Table 2. Forbidden gap of some solids
Material	$E_g$ (eV)
zinc ferrite	1.9
LaFe0.5Mo0.5O3	2.03
GdFe2BiO6	1.8
FePd3	0
FeGa2.724Al0.276	0.42
bismuth iron chromium oxide (Bi2FeCrO6)	1.5